Band gap
- molybdenum diarsenide: 0 eV
- LiMo6S8: 0 eV
- Rb3Na(MoO4)2: 4.84 eV
- barium molybdate: 4.43 eV